Reported measurements

composition	value (measured) [J/(mol K)]
YVO3 (Pnma, 200 K): Entropy of the second-order orbital-ordering transition near 200 K, per mole of YVO3, from the excess heat capacity integrated over 130 to 250 K; positive means entropy gained on warming from the monoclinic P21/c (P21/a) phase to the orbitally disordered Pnma phase	2.44